- LiSnAu (P63/mmc): unit cell (lab-measured) a = 4.671 Å, c = 6.037 Å
- TePH15C6I2 (P21/c, 173 K): unit cell (lab-measured) 12.88 Å³ per atom
- NiH8C4O8 (C2/c, 298 K): unit cell (lab-measured) 9.29 Å³ per atom
- YbAl10Os2 (Cmcm, 293 K): unit cell (lab-measured) a = 9.101 Å, b = 10.185 Å, c = 9.112 Å, 16.24 Å³ per atom
- C14H10Cl4FeS9 (P-1): unit cell (lab-measured) a = 7.815 Å, b = 8.736 Å
- C3H2Br (C2/c, 293 K): unit cell (lab-measured) 13.42 Å³ per atom
- K3NbO8 (I-42m, powder): unit cell (lab-measured) c = 7.872 Å
- KNaLaNbO5 (P4/nmm): unit cell (lab-measured) a = 5.814 Å, c = 8.28 Å, 15.55 Å³ per atom
- BaCrSi4O10 (P4/ncc): unit cell (lab-measured) a = 7.531 Å, c = 16.052 Å
- Rb2HgB9Se9 (P-1): unit cell (lab-measured) 23.40 Å³ per atom
- ErH10C5NO8 (P21, 290 K): unit cell (lab-measured) 9.14 Å³ per atom
- ZnFe2O4 (Fd-3m, powder, 295 K): unit cell (lab-measured) a = 8.449 Å
- SnH6C2S (P43212): unit cell (lab-measured) a = 9.622 Å, c = 17.188 Å, 13.26 Å³ per atom
- AgVO3 (Cm): unit cell (lab-measured) a = 18.106 Å, b = 3.579 Å, c = 8.043 Å
- PrFe4Cu3O12 (Im-3, 100 K): unit cell (lab-measured) a = 7.395 Å, 10.11 Å³ per atom
- Eu4Br6O (P63mc): unit cell (lab-measured) a = 9.826 Å, c = 7.5 Å, 28.51 Å³ per atom
- Fe0.2Co0.8Si (P213, cubic B20, 300 K): unit cell (lab-measured) a = 4.456 Å
- Ti (P63/mmc, hcp alpha, 298 K): unit cell (lab-measured) a = 2.954 Å, c = 4.685 Å
- Li2O (Fm-3m): unit cell (lab-measured) a = 4.612 Å, 8.18 Å³ per atom
- SnH4N2F2 (C2/m, 293 K): unit cell (lab-measured) 9.46 Å³ per atom
- In2Mn2O7 (Fd-3m): unit cell (lab-measured) a = 9.717 Å
- Tb26Ru8In9 (P4/mbm, polycrystal): unit cell (lab-measured) a = 11.872 Å
- Ni3H24C6N12O4 (C2/c, 293 K): unit cell (lab-measured) 9.83 Å³ per atom
- In2Ag2GeSe6 (Cc): unit cell (lab-measured) 25.76 Å³ per atom
- YbFe2O4 (R-3m): unit cell (lab-measured) c = 25.05 Å
- Mn(Pt0.172Pd0.828)5P (P4/mmm, tetragonal anti-CeCoIn5 type, 300 K): unit cell (lab-measured) a = 3.894 Å, c = 6.855 Å
- Cr1.85Ga0.15O3 (R-3c, corundum (rhombohedral), hexagonal setting, 300 K): unit cell (lab-measured) c = 13.598 Å
- CeZnIn (P63/mmc): unit cell (lab-measured) c = 7.631 Å
- MnTiO3 (R-3, powder, ilmenite, hexagonal setting, 300 K): unit cell (lab-measured) a = 5.138 Å, c = 14.282 Å
- Dy0.389Zr0.611N0.971O0.034C0.007 (Fm-3m): unit cell (lab-measured) a = 4.688 Å
- C9H14Cl6N2O4 (P21, 293 K): unit cell (lab-measured) 12.39 Å³ per atom
- Li4Ca3Si2N6 (C2/m, 295 K): unit cell (lab-measured) c = 5.977 Å